Laboratory data

| formula | unit cell, experimental |
|---|---|
| H6C6IN (P32, 100 K) | a = 11.295 Å, c = 4.532 Å, 11.92 Å³ per atom |
| SrSiO3 (C2/c, 293 K) | 14.92 Å³ per atom |
| Li2WO4 (R-3, powder) | a = 14.376 Å, c = 9.616 Å |
| Pr6Ti2S7O6 (P21/m, 153 K) | 18.28 Å³ per atom |
| TeO2 (P212121, 296 K) | a = 4.343 Å |
| Li2Ca2Ta3O10 (I4/mmm) | a = 3.893 Å, c = 26.591 Å, 11.85 Å³ per atom |
| K2ZrGe2O7 (C2/c) | 14.42 Å³ per atom |
| Ti0.23Nb0.77N (Fm-3m, film) | a = 4.35 Å |